The band-gap energy is 1.32 eV for AgGaTe₂, 0.7 eV for BiTeCl, 1.2 eV for CuTe₂Cl and 0 eV for PdSbTe.